Bandgap
- GeAs: 0.8 eV
- Cu₂MnGeS₄: 2.21 eV
- Cu1.10Ga1.09Ge0.91S4: 2.49 eV
- UGe₃: 0 eV